The band-gap energy is 3.26 eV for Zn0.95Mg0.05O and 3.43 eV for LiMgVO4.